Cd0.245Hg0.755Te
Band gap: 0.14 eV

Hg3In2Te6
Band gap: 0.72 eV

Hg0.316Cd0.684Se
Band gap: 1.03 eV

Cd0.2995Hg0.7005Te
Band gap: 0.23 eV

HgMg3
Band gap: 0 eV

CaHg3
Band gap: 0 eV

Cs2Hg6S7
Band gap: 1.63 eV

CaHg
Band gap: 0 eV

HgI2 (tetragonal)
Band gap: 2.13 eV

HgSn
Band gap: 0 eV